Table 4. Energy gap of some solids
Material	Eg (eV)
ZrIr₂	0
Sr₂IrO₄	0.62
IrTe₂	0
LaIr₅	0
Ir₃Lu	0
Sr₃Ir₄Sn₁₃	0
Ge₅Ir₃Y₂	0
TaIrSn	2.4
V₃Ir	0
NpIr₂	0